NaSnAsS₄ possesses a band gap of approximately 2.17 eV. The accepted value for the band gap of RbBiGeS₄ is 2.23 eV. Cu2ZnSnS1.84Se2.16 is a semiconductor. Its band gap is about 1.27 eV. E_g(GeS₂) = 3.4 eV. Li₄SnS₄ has a band gap of 3.54 eV. Ta₂NiS₅'s band gap is 0.27 eV. CdLa₂S₄ is known to have a band gap of about 2.6 eV. Going from NaYbS₂ to LiBa₂InS₄, the band gap rises from 2.7 eV to 3.05 eV. The conduction band of Ag₃SI (β) lies 1.11 eV above its valence band.